It takes approximately 4.88 eV to lift an electron across the bandgap of (Al0.11Ga0.89)2O3. The bandgap in Ag5IO6 amounts to 1.4 eV. Cu6Si6O18 is a wide-gap material. Its bandgap is about 3.52 eV. The accepted value for the bandgap of MnCr2O4 is 2.5 eV. E_g((Al0.17Ga0.83)2O3) = 4.98 eV. AgMnO2 has a 1.43 eV bandgap. Ca2FeClO3 possesses a bandgap of approximately 2.19 eV. Bi2O2(BO2(OH)) is a semiconductor whose bandgap is 2.85 eV. The bandgap is 3.33 eV in BaLa2Ti3O10, against 0.6 eV in V2O3.